| Crystal | Energy gap (eV) |
|---|---|
| BaPrCuS3 | 2.1 |
| BaHgSnSe4 | 1.98 |
| Ba2GdSbO6 | 4.46 |
| BaZrN2 | 1.97 |
| BaZn(SeO3)2 | 3.8 |
| Ba5Ta4O15 | 3.9 |
| barium monoaluminate (BaAl2O4) | 5.8 |
| Ba0.4Sr0.6Nb2O6 | 3.35 |
| CeBe13 | 0 |
| beryllium selenide (BeSe) | 4.2 |